Lanthanum copper oxytelluride has a 2.31 eV energy gap. What is the energy gap of YMg2Cu9? It has none, as it is a metal. Consider CuAlBr2Cl2, which has an energy gap of approximately 4.39 eV. What is the energy gap of Cu2BaSnSe4? It is around 1.72 eV. The energy gap of Cu2ZnGeS4 (orthorhombic) (2.1 eV) is narrower than that of Cu3TiO4 (2.15 eV). The energy gap of copper is 0 eV, as it is metallic. CuYO2 has an energy gap of 3.5 eV. Consider CuBiSeCl2, which has an energy gap of 1.33 eV. With an energy gap of 2.24 eV, Cu0.675Ga0.62Ge0.365S2 is a semiconductor.